The band gap of CsInSn2Se6 is about 1.78 eV. For Ag2In2GeSe6, Eg = 1.55 eV. LiIn2CuSe4's band gap is 1.5 eV. Eg(InGaZnO4) = 3.5 eV.